{"formula": "YbVO4 (I41/amd, powder, in the basal plane, 303 to 1173 K)", "source": "experimental", "linear thermal expansion coefficient [10⁻⁶/K]": 4.35}
{"formula": "Be2PN3 (Cmc21, powder, along b, 323 to 1173 K)", "source": "experimental", "linear thermal expansion coefficient [10⁻⁶/K]": 6.4}
{"formula": "KCl (Fm-3m, 295 K)", "source": "experimental", "linear thermal expansion coefficient [10⁻⁶/K]": 38.3}
{"formula": "MnTe (F-43m, 300 to 500 K)", "source": "experimental", "linear thermal expansion coefficient [10⁻⁶/K]": 5}
{"formula": "Tb (P63/mmc, along c, 295 K)", "source": "experimental", "linear thermal expansion coefficient [10⁻⁶/K]": 12.4}
{"formula": "BAs (F-43m, zinc blende, 298 K)", "source": "experimental", "linear thermal expansion coefficient [10⁻⁶/K]": 3.85}
{"formula": "Pr2CuO4 (I4/mmm, polycrystal, 298 to 1173 K)", "source": "experimental", "linear thermal expansion coefficient [10⁻⁶/K]": 11.8}
{"formula": "RbBr (Fm-3m, 295 K)", "source": "experimental", "linear thermal expansion coefficient [10⁻⁶/K]": 37.5}
{"formula": "Ta (Im-3m, 293 K)", "source": "experimental", "linear thermal expansion coefficient [10⁻⁶/K]": 6.6}
{"formula": "LiBr (Fm-3m, 295 K)", "source": "experimental", "linear thermal expansion coefficient [10⁻⁶/K]": 48.9}
{"formula": "Zn2TiO4 (Fd-3m, 293 to 1298 K)", "source": "experimental", "linear thermal expansion coefficient [10⁻⁶/K]": 11.7}
{"formula": "Al2TiO5 (Cmcm, pseudobrookite, (Cmcm setting, along b, 293 to 873 K)", "source": "experimental", "linear thermal expansion coefficient [10⁻⁶/K]": 11}
{"formula": "Mn2Sb0.95Bi0.05 (P4/nmm, tetragonal Cu2Sb-type, along c, 300 K)", "source": "experimental", "linear thermal expansion coefficient [10⁻⁶/K]": 19}
{"formula": "Tm4Hf3O12 (Fm-3m, 300 to 1473 K)", "source": "experimental", "linear thermal expansion coefficient [10⁻⁶/K]": 9.57}
{"formula": "Mg2SiO4 (Pnma, powder, along a, 298 K)", "source": "experimental", "linear thermal expansion coefficient [10⁻⁶/K]": 10.9}
{"formula": "Cu3Sn (Pmmn, polycrystal, 295 to 493 K)", "source": "experimental", "linear thermal expansion coefficient [10⁻⁶/K]": 18.2}